MnAlCo2 (Fm-3m, film, 30 nm): Saturation magnetostriction coefficient of a (100)-oriented Co2MnAl film, with the field rotated in the film plane. It is the converse of strain-induced magnetic anisotropy, not a direct biaxial-strain slope: positive means the film lengthens along the magnetisation, so tensile strain favours magnetisation along the stretched direction by measurement -> value 1.43 1e-5 (dimensionless)